Band gap
- strontium plumbate: 1.76 eV
- strontium selenide (SrSe): 3.81 eV
- SrZnSiSe4: 1.93 eV
- SrPd3O4: 0.22 eV